The conduction band of ZnCu1.6Ag0.4SnSe4 lies 0.95 eV above its valence band.

In2Cu0.9AgTe4 is characterized by a gap of 0.89 eV.

What is the gap of Ba2MnO2Ag1.86Se2? It is 1.18 eV.

The conduction band of silver telluride lies 0.06 eV above its valence band.